Reported measurements

As measured, YbZnCuP2 (P-3m1) is found to have a unit cell of a = 3.946 Å, c = 6.462 Å.